The band gap is 3.43 eV for LiMgVO₄, 2.96 eV for MgGa₂Se₄ (I-4), 0 eV for CeMg, 5.68 eV for MgGeO₃, 0.79 eV for Mg2Ge0.2Si0.8 and 2.04 eV for Cs₂MgGe₃Se₈.